Measured properties

composition, source, unit cell
Zr6Fe23 (Fm-3m), lab-measured, "a = 11.69 Å, 13.77 Å³ per atom"
"LiCO5N5H6 (P21/c, 200 K)", lab-measured, 10.04 Å³ per atom
C10HgMn2O10 (P-1), lab-measured, a = 6.325 Å
SnPbS2 (Pnma), lab-measured, c = 4.269 Å
"SnCSNI (Pnma, 100 K)", lab-measured, "a = 7.958 Å, b = 4.345 Å, c = 14.149 Å"
Sr3P2O8 (R-3m), lab-measured, "a = 5.39 Å, c = 19.785 Å, 12.76 Å³ per atom"
"Ge0.88Zr0.005Sb0.1Te (R3m, rhombohedral, hexagonal setting, 300 K)", lab-measured, "a = 4.199 Å, c = 10.53 Å"
FeCuPt2 (P4/mmm), lab-measured, c = 3.587 Å
"AlH6BrO4 (C2/c, 296 K)", lab-measured, 10.96 Å³ per atom
Ti0.99Nb0.01O2 (P42/mnm), lab-measured, "a = 4.596 Å, c = 2.957 Å"
Ce3InC (Pm-3m), lab-measured, "a = 5.122 Å, 26.87 Å³ per atom"
PbMo0.99W0.01O4 (I41/a), lab-measured, "a = 5.433 Å, c = 12.098 Å"
"Hf2PbC (P63/mmc, powder)", lab-measured, a = 3.358 Å
"Na3TaF8 (C2/c, 153 K)", lab-measured, 12.28 Å³ per atom
CeCoC2 (Cc), lab-measured, b = 5.386 Å
InF3 (R-3c), lab-measured, "a = 5.41 Å, c = 14.377 Å, 15.19 Å³ per atom"
ScNi2 (Fd-3m), lab-measured, "a = 6.926 Å, 13.84 Å³ per atom"
"HfPdSb (Pnma, powder)", lab-measured, c = 7.701 Å
"Te (P3121, trigonal chain structure)", lab-measured, "a = 4.451 Å, c = 5.926 Å"
"IrBi2 (P21/c, powder)", lab-measured, "a = 6.901 Å, b = 6.788 Å, c = 6.962 Å"
"Nb5Se4 (I4/m, powder, 298 K)", lab-measured, c = 3.452 Å
Cs2GaSb2 (Pnma), lab-measured, "a = 18.06 Å, b = 11.167 Å, c = 8.358 Å, 42.14 Å³ per atom"
RbMnBr3 (P63/mmc), lab-measured, "a = 7.56 Å, c = 6.35 Å, 31.43 Å³ per atom"
"H2C4S4O (P21/c, 293 K)", lab-measured, 15.27 Å³ per atom
CdHgAsBr (Pmma), lab-measured, "a = 8.791 Å, b = 4.701 Å, c = 9.779 Å"
YRh2 (Fd-3m), lab-measured, "a = 7.488 Å, 17.49 Å³ per atom"
"SnTe (Fm-3m, powder)", lab-measured, a = 6.305 Å
"SmSnPt (Pnma, powder)", lab-measured, "a = 7.316 Å, b = 4.591 Å, c = 8.011 Å"
"C11H15Co (P21/c, 150 K)", lab-measured, 8.86 Å³ per atom
"Ag3As0.2694Sb0.7306S3 (R3c, 299 K)", lab-measured, "a = 10.984 Å, c = 8.723 Å"
"Bi2SeS2 (Pnma, polycrystal)", lab-measured, "a = 11.504 Å, b = 4.025 Å, c = 11.296 Å"
"Fe3O4 (Fd-3m, inverse spinel)", lab-measured, a = 8.394 Å